Another example is SrNdCuS3, with a band gap of 1.94 eV.

Sr2ScO3CuSe exhibits a band gap of approximately 2.95 eV.

Sr2Sb2Se3O2 has a 1.72 eV band gap.

The valence and conduction bands of ZrSnS3 are separated by 1.16 eV.

For PdSn2, the band gap is zero.

What is the band gap of Cs2Sn2IBr5? It is around 1.71 eV.